The bandgap is 0 eV for chromium aluminium carbide, 2.74 eV for C24H26N2O2S2, 0 eV for LuB2C2, 0 eV for yttrium nickel borocarbide (YNi2B2C), 0 eV for KC6 and 0 eV for chromium gallium carbide (Cr2GaC).